The band gap of CuGa0.3Al0.7O2 (2.1 eV) is narrower than that of TlGaS₂ (2.45 eV). The band gap of (Al0.17Ga0.83)2O3 is 4.98 eV. It takes about 2.21 eV to lift an electron across the band gap of CuAl0.5Ga0.5Se2.